IrGe has no gap: it is a metal. CeIr2Si2 is a metallic conductor, and has no gap. Ba8Al2IrO14 is a semiconductor with a gap of 0.7 eV. The gap in Ir3Si5 amounts to around 1.2 eV. IrZn2 is metallic, so its gap is 0 eV. The gap of TaIrSn is approximately 2.4 eV. For LiGa2Ir, the gap is zero. What is the gap of IrV2? It has none, as it is a metal. ThIrSi is metallic, so its gap is 0 eV. IrCr3 is a metallic conductor, and has no gap.